The band gap is 4.4 eV for calcium sulfide (CaS), 0 eV for CaAuIn2, 5.16 eV for Ca5(PO4)2(SiO4), 1.2 eV for Ca2FeOsO6, 2.19 eV for Ca2FeClO3 and 12.65 eV for lithium calcium hexafluoroaluminate.